Fe0.25Pt0.75 (Fm-3m, 4.2 K) | measured | saturation moment per atom 0.94 μB